Table 4. Band gap of some solids
Material	Eg (eV)
BiMnVO5	1.8
Mn(BiTe2)2	0.17